Band gap
- K2Au2SnS4: 2.78 eV
- KSc(SeO3)2: 5.4 eV